In8S2.82Te12.18 has a 1.12 eV forbidden gap. Cu₃BiS₃ is known to have a forbidden gap of around 1.2 eV.